Bi2Mo2O9 has a wider bandgap (3.1 eV) than molybdenum diselenide (1.1 eV). The bandgap of K0.3MoO3 (0.15 eV) is narrower than that of Pb0.4Ca0.3Sr0.3MoO4 (3.4 eV). For Sr2CaMoO6, Eg = 2.7 eV. Mo5Ge3 is a metal (Eg = 0 eV). Another example is NaBiMoWO8, with a bandgap of approximately 3.24 eV. The bandgap of Mo6Te8 is 0 eV, as it is metallic. What is the bandgap of molybdenum? It has none, as it is a metal. SnMo6Se8 has a bandgap of 0 eV. It is a metal.